The band gap of LuCo₂ is 0 eV, as it is metallic. CeClO exhibits a band gap of around 3.05 eV. For chromium(III) oxide chloride (CrOCl), E_g = 2.8 eV. Cs3Sb1.86Bi0.14Cl9 (E_g = 2.88 eV) is a semiconductor. Cesium europium trichloride is a semiconductor whose band gap is approximately 2.91 eV. Strontium dichloride (E_g = 7.5 eV) is an insulator. Cadmium(II) chloride (CdCl₂) has a 6.4 eV band gap. Another example is rubidium tetrachloroaurate (RbAuCl₄), with a band gap of 2.37 eV. It takes 1.52 eV to lift an electron across the band gap of tritellurium dichloride (Te₃Cl₂). Niobium pentachloride is known to have a band gap of 2.7 eV.